Forbidden gap
- Zn0.97Cd0.03Se: 2.66 eV
- cadmium chromium selenide (CdCr2Se4): 1.3 eV
- K2Au4CdS4: 2.79 eV
- cadmium germanium diarsenide: 0.53 eV
- Tl2CdGeSe4: 1.71 eV
- SrCdGeSe4: 1.9 eV
- Hg0.316Cd0.684Se: 1.03 eV
- copper cadmium germanium selenide (Cu2CdGeSe4): 1.2 eV
- Cd0.2945Hg0.7055Te: 0.22 eV
- CdAg: 0 eV